Reported measurements

[measured] UReC2 (Pnma): unit cell = a = 5.49 Å, b = 3.22 Å, c = 10.74 Å
[measured] C2H5O2N (P21/c, 173 K): unit cell = 7.6 Å³ per atom
[measured] MnSn2 (I4/mcm): unit cell = a = 6.65 Å, c = 5.42 Å, 20.0 Å³ per atom
[measured] B3Ru7 (P63mc): unit cell = a = 7.47 Å, c = 4.71 Å, 11.4 Å³ per atom
[measured] MoO3 (P21/c): unit cell = 13.2 Å³ per atom
[measured] SrPd (Cmcm): unit cell = a = 4.19 Å, b = 11.31 Å, c = 4.52 Å
[measured] UCu5 (F-43m): unit cell = a = 7.04 Å
[measured] LaNbO4 (C2/c): unit cell = 13.9 Å³ per atom